The band gap of LuCoC₂ is 0 eV, as it is metallic. What is the band gap of trichromium dicarbide? It has none, as it is a metal.